Tl2Te3 possesses a forbidden gap of 0.7 eV.

It takes about 0.6 eV to lift an electron across the forbidden gap of Cr2Ge2Te6.

Zn3Ga2Te6 is a semiconductor with a forbidden gap of 1.53 eV.

The conduction band of Bi2Te1.584S1.416 lies 0.2 eV above its valence band.

Te3Cl2 exhibits a forbidden gap of approximately 1.52 eV.

For Hg5In2Te8, E_g = 0.7 eV.

Ge3Bi2Te6 (E_g = 0.24 eV) is a narrow-gap material.

Consider Cu2Te, which has a forbidden gap of 1.04 eV.

How wide is the forbidden gap in ZnSe0.91Te0.09? It's about 2.42 eV.

Tl2TeBr6 has a 2.06 eV forbidden gap.